Consider Cu0.65Ga0.615Ge0.375S2, which has a bandgap of 2.36 eV.

NbPbS3 has no bandgap: it is a metal.

Take the bandgap of PbSnS3 to be 1.05 eV.

Ag5SbS4 is a semiconductor. Its bandgap is 1.6 eV.

What is the bandgap of CaAl2S4? It is 4.63 eV.

Take the bandgap of CdGaInS4 to be about 2.58 eV.